The band gap is 3.9 eV for Ag2Ta4O11, 1.82 eV for Bi4O7, 1.8 eV for TiOCl, 3.8 eV for Tb2O3, 3.48 eV for Cd(SbO3)2 and 3.0 eV for BaZr0.84Fe0.16O3.